Some typical values of the energy gap are 0 eV for La₂Rh₃Ge₅, 0 eV for LaRh₂, 1.9 eV for CuRhO₂ and 1.9 eV for Si₄P₄Ru.